BiPO₄ (P21/c) is known to have a gap of 3.85 eV.

The gap of Na₃BiO₄ is 2.61 eV.

Bi₂K has a gap of 0 eV. It is a metal.

Consider Li₃Bi, which has a gap of about 0.7 eV.